MnNb3S6 is a metallic conductor, and has no energy gap. With an energy gap of 3.6 eV, Na2Nb4O11 is a wide-gap material. The energy gap of Nb5Sb4 is 0 eV, as it is metallic. Sr2GaNbO6 is a wide-gap material. Its energy gap is 3.8 eV. Nb3In is a metal (Eg = 0 eV). What is the energy gap of LiNb0.25Ta0.75O3? It is approximately 4.18 eV.